| compound | unit cell, experimental |
|---|---|
| Sc2MnNiO6 (P21/c, powder, 295 K) | b = 5.353 Å |
| Ba2CaWO6 (I4/m, powder) | a = 5.936 Å, c = 8.393 Å |
| C9H5F4 (P-1, 100 K) | 10.60 Å³ per atom |
| CrUO4 (Pbcn, powder) | b = 11.8 Å |
| C4H4N6O5 (P21/c, powder, 295 K) | b = 15.87 Å |
| Nb2SC (P63/mmc, powder, 293 K) | c = 11.569 Å |
| NaB5H5 (P21/c) | 10.13 Å³ per atom |
| C9H8O3 (P-1, 223 K) | 9.57 Å³ per atom |
| TbInO3 (P63cm, 273 K) | a = 6.309 Å, c = 12.307 Å, 14.14 Å³ per atom |
| Mg3P2O8 (P21/c) | 10.99 Å³ per atom |
| SrPb (Cmcm) | a = 5.018 Å, b = 12.23 Å, c = 4.648 Å, 35.66 Å³ per atom |
| Ge0.97Sn0.03 (Fd-3m, diamond cubic) | a = 5.694 Å |
| RbSmMo2O8 (Pbcn, 300 K) | a = 5.098 Å, b = 18.974 Å, c = 8.045 Å, 16.21 Å³ per atom |
| H7C2SN5 (Pbca, 293 K) | a = 7.094 Å, b = 19.349 Å, c = 8.411 Å, 9.62 Å³ per atom |
| K2NaGaF6 (Fm-3m, powder, 295 K) | a = 8.253 Å |
| Cs3Bi2Br5.35I3.65 (P-3m1) | a = 8.163 Å, c = 10.032 Å |